Bandgap
- EuGa2Te4: 1.1 eV
- EuC4O4: 2.64 eV
- Eu(CdP)2: 1.23 eV
- Eu4O4Se3: 1.26 eV
- Eu3In2P4: 0.5 eV
- europium iron arsenide: 0 eV